Energy gap
- HoNbO4: 4.93 eV
- HoMo6Se8: 0 eV
- HoNi0.92Sb: 0.15 eV
- HoMnO3: 1.35 eV
- HoFeO3: 2.07 eV
- HoMo6S8: 0 eV
- Cs2TiI2Br4: 1.38 eV
- Bi2ClIO2: 1.86 eV
- Cu2I2Se6: 1.95 eV
- Ba1.8H2.6I: 3.1 eV